Energy gap
- Li3Ge3Se6: 2.08 eV
- ZGP: 2.2 eV
- Ca3Al2Ge3O12: 6.0 eV
- lithium magnesium germanate (Li2MgGeO4): 5.47 eV